U2Pd2In is a metal (E_g = 0 eV).

UFe4P12 is a narrow-gap material whose energy gap is 0.05 eV.

URhGa is a metal (E_g = 0 eV).

What is the energy gap of U3Cu3Sn4? It has none, as it is a metal.

UCu5 is a metal (E_g = 0 eV).

UPt4Ir is metallic, so its energy gap is 0 eV.